| Compound | Band gap (eV) |
|---|---|
| BaHf0.64Zr0.36S3 | 1.96 |
| Zr3Bi | 0 |
| BaZrN2 | 1.97 |
| ZrTe3 | 0 |